PtCoO2 is metallic, so its band gap is 0 eV. With a band gap of around 3.35 eV, LaHfO2N is a wide-gap material. The conduction band of La2CaB10O19 lies about 8.3 eV above its valence band. The accepted value for the band gap of BiOCl is approximately 3.22 eV. Another example is PbSeO4, with a band gap of about 4.3 eV. What is the band gap of Li2O? It is 8.0 eV. The band gap in Ba3LaNb3O12 amounts to approximately 4.07 eV. PrCrO3 (E_g = 3.2 eV) is a wide-gap material. The band gap in Cu3TiO4 amounts to 2.15 eV. It takes about 1.82 eV to lift an electron across the band gap of TiSnO3.